Table 8. Band gap of some solids
Material	Eg (eV)
RbPb₂Cl₂Br₃	3.62
naphthalene (C₁₀H₈)	5.0
V₂GeC	0
MgNi₃C	0
columbium carbide	0
MoC0.5B0.5	0
benzene	8.0
VC0.5	0
MnC₂(SN)₂	4.2
cysteine (C₃H₇NO₂S)	4.68